Experimental results

Experiments find that TiN (Fm-3m, film, 295 K) has a plasma energy of 7.75 eV.
Experiment gives SrFe2As2 (I4/mmm, in the basal plane) a plasma energy of 1.72 eV.
Experiment gives Ni (Fm-3m) a plasma energy of 4.88 eV.
Experiments find that YNi2B2C (I4/mmm, by reflectance and electron energy loss) has a plasma energy of 4.25 eV.
Experiment gives Na (Im-3m) a plasma energy of 5.7 eV.
Experiment gives CrFeAs (P-62m, along c, 6 K) a plasma energy of 0.879 eV.
Experiment gives NbSi2 (P6222) a plasma energy of 2.3 eV.